How wide is the gap in Sr3GeOSe4? It's 3.52 eV.

ErMo6Se8 is metallic, so its gap is 0 eV.